SnBi2S4
Bandgap: 0.54 eV

Eu3S4
Bandgap: 1.7 eV

SrNdCuS3
Bandgap: 1.94 eV

CuSCN
Bandgap: 3.5 eV

CsCuS6
Bandgap: 2.2 eV

NaB3P2S10
Bandgap: 3.42 eV

Pb10Ag3Sb11S28
Bandgap: 1.39 eV

BaCeCuS3
Bandgap: 1.8 eV

LaMo6S8
Bandgap: 0 eV

Hf3SeS5
Bandgap: 1.73 eV